composition & method & value [GPa] \\
\hline
SiC (F-43m, powder): Pressure at which zinc blende (B3) SiC changes to rocksalt (B1) on compression at room temperature with no heating; the change is kinetically hindered, so this lies well above the equilibrium pressure & experiment & 100 \\
Nb3Ga (Pm-3n, powder): Hydrostatic (not uniaxial) compression of A15 Nb3Ga: pressure, about 15 GPa, at which the measured pressure-volume curve shows an anomaly. No structural transition accompanies it, and the A15 structure stays stable up to 41 GPa & experiment & 15 \\